KCu3S2 exhibits a forbidden gap of approximately 1.46 eV.

Consider KBiP2S6, which has a forbidden gap of 2.3 eV.

For KCuLa2S6, Eg = 2.4 eV.

What is the forbidden gap of KB3P2S10? It is around 3.49 eV.

K2Zn3S4 possesses a forbidden gap of 3.7 eV.

Another example is potassium pentadecaphosphide, with a forbidden gap of about 1.8 eV.

K2BaP2S6 possesses a forbidden gap of around 4.1 eV.

The forbidden gap in KBiS2 (alloy) amounts to around 1.23 eV.

For KHgAs, Eg = 0.14 eV.

How wide is the forbidden gap in KPbBiSe3? It's 0.58 eV.